The bandgap in CsSnBr0.99Cl2.01 amounts to 2.42 eV.

The bandgap of zinc tin arsenide is 0.7 eV.